The band gap of Hf2Rh is 0 eV, as it is metallic.

For CeBRh3, the band gap is zero.